The valence and conduction bands of LiLa₃GeS₇ are separated by approximately 3.02 eV.

LiGaTe₂ has a wider bandgap (2.31 eV) than Li₂BaSnSe₄ (2.18 eV).

Take the bandgap of Li0.6Ag0.4GaS2 to be about 3.4 eV.

Li₂IrSi₃ is a metal (Eg = 0 eV).

LiGe₂N₃ has a bandgap of about 4.16 eV.